MgZn₂
Bandgap: 0 eV

magnesium silver antimonide (MgAgSb)
Bandgap: 0.16 eV

MgDy₂S₄
Bandgap: 2.38 eV

barium magnesium fluoride
Bandgap: 9.5 eV

Mg(ScSe₂)₂
Bandgap: 2.3 eV

dicalcium magnesium disilicate (Ca₂MgSi₂O₇)
Bandgap: 7.0 eV

magnesium silicon diphosphide (MgSiP₂)
Bandgap: 2.03 eV

Na₄MgGe₂Se₆
Bandgap: 2.53 eV

BaMg₃SiN₄
Bandgap: 4.0 eV

SrMg₃SiN₄
Bandgap: 3.9 eV